Values from experiment

| compound | refractive index, experimental |
|---|---|
| Bi2Te3 (R-3m, at 11000 nm, 118 K) | 9.2 |
| KBF4 (Pnma, at 589 nm, least principal value) | 1.3 |